Sr2Mg(BO3)2
Forbidden gap: 7.21 eV

Sr2V2O7
Forbidden gap: 2.97 eV

Sr2TaInO6
Forbidden gap: 3.84 eV

SrTmCuS3
Forbidden gap: 2.57 eV